Values from experiment

| composition | unit cell, experimental |
|---|---|
| LaCoO3 (R-3c, rhombohedral perovskite) | a = 5.379 Å |
| ReH10C4NO5 (Pca21, 100 K) | a = 12.44 Å, b = 5.748 Å, c = 11.042 Å, 9.40 Å³ per atom |
| BaYMn2O5 (P4/nmm, powder) | a = 5.55 Å, c = 7.655 Å |
| Cr0.02Fe1.98O3 (R-3c) | a = 5.035 Å, c = 13.743 Å |
| C8H8NO3S (P-1, 293 K) | 10.76 Å³ per atom |
| UAgP2H2CO8 (Pbca, 193 K) | a = 10.314 Å, b = 12.226 Å, c = 12.01 Å, 12.62 Å³ per atom |
| KHS (P21/m, powder, 4 K) | a = 4.306 Å, b = 4.91 Å, c = 6.538 Å |
| CuP2O6 (C2/c) | 11.86 Å³ per atom |
| HfCuGe (I4/mmm) | c = 13.499 Å |
| NaLuS2 (R-3m, 293 K) | a = 3.887 Å, c = 19.706 Å, 21.49 Å³ per atom |
| LaPd3S4 (Pm-3n, cubic NaPt3O4 type, 213 K) | a = 6.734 Å |
| C16H22Br6F2N2Sn (P-1, 296 K) | 12.91 Å³ per atom |
| MgSe (Fm-3m, powder) | a = 5.463 Å |
| LiZnGe (P-6m2) | a = 4.277 Å, c = 9.365 Å, 16.49 Å³ per atom |
| Mn2BO4 (P21/c, monoclinic warwickite, P21/n setting, 296 K) | a = 9.293 Å, b = 9.541 Å, c = 3.248 Å |
| LuS (Fm-3m) | a = 5.323 Å, 18.85 Å³ per atom |